LaAl₂Ge₂ has a band gap of 0 eV. It is a metal. Consider TaIrGe, which has a band gap of around 1.64 eV. SrGeOS₂ has a band gap of around 3.9 eV. Cu0.68Ga0.64Ge0.35S2 is known to have a band gap of about 2.3 eV. It takes 2.96 eV to lift an electron across the band gap of Sr₃Ge₂O₄Se₃. V₅Ge₃ is a metal ($E_g$ = 0 eV).